Band gap
- GaTe0.6Se0.4: 1.78 eV
- Cu2Ga2.4ZnS5.6: 2.3 eV
- Ga2O3 (β): 4.85 eV
- CsGaSnS4: 3.02 eV
- Cs2Ga2Se5: 2.08 eV
- Ga3Zr5: 0 eV
- CsGaSe3: 2.17 eV
- Y4GaSbS9: 2.06 eV
- Cs2Ga2S5: 2.91 eV
- AgGaSe2: 1.8 eV